Cd₂BiVO₆'s band gap is around 2.78 eV. Another example is CuBi₂O₄, with a band gap of 1.75 eV. PbBi₂Se₄ (Eg = 0.32 eV) is a narrow-gap material. Bi₂Zr₂O₇ possesses a band gap of around 2.27 eV.